[lab-measured] CuSn(OH)6 (Pnnn, powder, orthorhombic double hydroxide perovskite, 6 K): unit cell = a = 7.58 Å, b = 7.57 Å, c = 8.07 Å
[lab-measured] KMo4AsO15 (P212121, 298 K): unit cell = a = 8.04 Å, b = 11.92 Å, c = 12.68 Å, 14.5 Å³ per atom
[lab-measured] HoPt3 (Pm-3m, powder): unit cell = a = 4.06 Å
[lab-measured] KH3C4O4 (Pbcm, 25 K): unit cell = a = 4.51 Å, b = 7.7 Å, c = 15.92 Å, 11.5 Å³ per atom
[lab-measured] HoAgS2 (P21): unit cell = 21.8 Å³ per atom
[lab-measured] CeMg3 (Fm-3m, cubic BiF3-type): unit cell = a = 7.42 Å
[lab-measured] Li2H4C2SN2O6 (P21/c, 110 K): unit cell = 9.6 Å³ per atom
[lab-measured] Na3SbS4 (P-421c, powder, tetragonal): unit cell = a = 7.16 Å, c = 7.29 Å
[lab-measured] Y2Ge2O7 (P41212, powder): unit cell = a = 6.8 Å, c = 12.37 Å
[lab-measured] Pr3Fe5O12 (Ia-3d, 293 K): unit cell = a = 12.67 Å, 12.7 Å³ per atom
[lab-measured] CoF2 (P42/mnm): unit cell = c = 3.18 Å
[lab-measured] H12C5N4O4 (C2/c, 293 K): unit cell = 8.5 Å³ per atom
[lab-measured] Gd3NiGaS7 (P63, powder): unit cell = c = 6.1 Å
[lab-measured] NiTi (P21/m, powder, B19' monoclinic martensite, 100 K): unit cell = a = 2.88 Å, b = 4.12 Å, c = 4.65 Å
[lab-measured] SmGa2 (P6/mmm): unit cell = a = 4.24 Å, c = 4.18 Å, 21.7 Å³ per atom
[lab-measured] NaVSi2O6 (C2/c): unit cell = 10.7 Å³ per atom
[lab-measured] ZnCr2O4 (Fd-3m, powder, 295 K): unit cell = a = 8.33 Å
[lab-measured] H6C6Br3N (P21/m, 133 K): unit cell = 14.0 Å³ per atom
[lab-measured] C10H10Ru (Pnma, 290 K): unit cell = a = 7.11 Å, b = 8.98 Å, c = 12.79 Å
[lab-measured] CuH6C2O7 (Pcca, 294 K): unit cell = a = 9.76 Å, b = 6.6 Å, c = 10.5 Å, 10.6 Å³ per atom
[lab-measured] YSi3Ni (Cmmm): unit cell = a = 3.93 Å, b = 21.02 Å, c = 3.96 Å
[lab-measured] La2C3.025 (I-43d): unit cell = a = 8.82 Å
[lab-measured] YZn (Pm-3m): unit cell = a = 3.58 Å
[lab-measured] Na6Cd16Au7 (Fm-3m, 293 K): unit cell = a = 13.59 Å, 21.6 Å³ per atom